Laboratory data

formula & method & unit cell \\
\hline
HgCN2 (P21/c) & experiment & c = 6.85 Å \\
CuBi0.98Pb0.02TeO (P4/nmm) & experiment & a = 4.04 Å, c = 9.53 Å \\
RbInBP2HO9 (P-1, 295 K) & experiment & a = 5.32 Å, b = 8.32 Å, c = 8.48 Å \\
Sr3V4CdO14 (P41212) & experiment & a = 7.06 Å, c = 25.57 Å, 14.5 Å³ per atom \\
CeIn3 (Pm-3m) & experiment & a = 4.69 Å \\
Eu3Ga2P4 (C2/c, 90 K) & experiment & a = 13.02 Å, b = 10.12 Å, c = 6.56 Å \\
Ba2PrCu3O7 (Pmmm) & experiment & a = 3.87 Å, b = 3.93 Å, c = 11.72 Å, 13.7 Å³ per atom \\
Na2CuP2O7 (P21/c) & experiment & 12.7 Å³ per atom \\
SbO3 (P21/c) & experiment & 13.4 Å³ per atom \\
Na6Mg2C4SO16 (Fd-3m) & experiment & a = 13.93 Å, 11.7 Å³ per atom \\
Ba2PdO3 (Immm, powder) & experiment & a = 3.84 Å, b = 4.08 Å, c = 13.34 Å \\
KBr (Fm-3m) & experiment & a = 6.6 Å, 35.9 Å³ per atom \\
Nb2Ni3Ga (P63/mmc) & experiment & a = 4.88 Å \\
Y2O3 (Ia-3, 298 K) & experiment & a = 10.64 Å, 15.1 Å³ per atom \\
YCoNi (Fd-3m) & experiment & a = 7.18 Å \\
LiGaSi2O6 (P21/c, 175 K) & experiment & 10.0 Å³ per atom \\